The band gap is 1.55 eV for Cs2FeAgCl6 and 4.5 eV for CsIO2F2.